What is the band gap of OsW? It has none, as it is a metal. It takes 4.06 eV to lift an electron across the band gap of magnesium tungsten oxide. The band gap in Bi2Mo0.94W0.06O6 amounts to 2.56 eV. The conduction band of strontium nickel tungstate lies approximately 3.17 eV above its valence band. CsMg0.25W1.75O6 exhibits a band gap of 3.5 eV. It takes approximately 0.98 eV to lift an electron across the band gap of Mo0.91W0.09Te2.